Sr0.5Rb0.5BiO3 is a metal (E_g = 0 eV). Rb₄CuSb₂Cl₁₂ possesses an energy gap of approximately 0.9 eV. E_g(rubidium hexachlorostannate (Rb₂SnCl₆)) = 4.42 eV. With an energy gap of 2.56 eV, Rb₂Sn₄S₉ is a semiconductor. Rubidium chloride has an energy gap of about 8.29 eV. Rubidium fluoride is characterized by an energy gap of 10.3 eV.